Laboratory data

According to lab measurements, TiRh3 (Pm-3m) has a unit cell of a = 3.822 Å, 13.96 Å³ per atom.

In the laboratory, Cs2SbBr6 (I41/amd) shows a unit cell of a = 10.842 Å, c = 21.91 Å.

According to lab measurements, Ga0.991Be0.009As (F-43m, film) has a unit cell of a = 5.647 Å.

In the laboratory, GdCo2Ni3 (P6/mmm) shows a unit cell of a = 4.932 Å, c = 3.967 Å.

According to lab measurements, VCo2Si (Fm-3m, polycrystal, 295 K) has a unit cell of a = 5.65 Å.

In the laboratory, Hf2CSe (P63/mmc, powder, 303 K) shows a unit cell of c = 12.384 Å.

In the laboratory, GaTaO4 (P2/c, powder) shows a unit cell of a = 4.592 Å, b = 5.569 Å, c = 4.965 Å.

According to lab measurements, BaNaBO3 (C2/m) has a unit cell of 13.51 Å³ per atom.